The valence and conduction bands of GdBi₂ClO₄ are separated by 2.34 eV.

For MgBi₂O₆, $E_g$ = 1.8 eV.

Ag₅Pb₂O₆ has no energy gap: it is a metal.

GdFe₂BiO₆ is characterized by an energy gap of 1.8 eV.